For PuP, the band gap is zero.

GaPO₄ is an insulator. Its band gap is 7.1 eV.